Measured properties

Task: give the experimental result for FeSb2 (Pnnm, 5 K).
Answer: electron mass 5.4 m_e

Task: give the experimental result for Si (Fd-3m, transverse).
Answer: electron mass 0.19 m_e

Q: What electron mass has been measured for CdS (P63mc, along c)?
A: 0.21 m_e.

Q: What electron mass has been measured for SrTiO3 (I4/mcm, doped, tetragonal perovskite)?
A: 1.4 m_e.